How wide is the energy gap in Sm2Mn3Sb4S12? It's 1.5 eV.

What is the energy gap of CsCdSmSe3? It is 2.47 eV.

The energy gap in KSmGeSe4 amounts to 2.2 eV.

For samarium metal (Sm), the energy gap is zero.

The energy gap of SmPt2Si2 is 0 eV, as it is metallic.

For samarium(II) telluride, E_g = 0.63 eV.

SmFe4P12 is metallic, so its energy gap is 0 eV.

Beryllium aluminum silicate has a wider energy gap (8.9 eV) than samarium niobate (4.95 eV).

Tantalum disilicide (TaSi2) is a metal (E_g = 0 eV).